Nb3Ge is a metallic conductor, and has no band gap. It takes 2.5 eV to lift an electron across the band gap of MnGeN2. GeZr3 is a metal ($E_g$ = 0 eV). TaGe1.5Si0.5 is a metal ($E_g$ = 0 eV). For Ca2Ge7O16, $E_g$ = 5.5 eV. GeIrLa is a metallic conductor, and has no band gap. For CoGe, the band gap is zero. Take the band gap of GeSe to be approximately 1.16 eV. The conduction band of Li0.9Zn0.1Ge1.9Ga0.1N3 lies around 3.72 eV above its valence band. For YGe, the band gap is zero.